Measured properties

NiSi (Pnma, powder): volume of the Pmmn phase recovered to ambient pressure and temperature by measurement -> value 11.626 Å^3 per atom